CsAgSe4 has a wider band gap (1.63 eV) than Cs2Sn2Br3I3 (1.56 eV). Cs2NaYI6 is a wide-gap material whose band gap is approximately 3.65 eV. For cesium cadmium tribromide (CsCdBr3), the band gap is around 4.1 eV.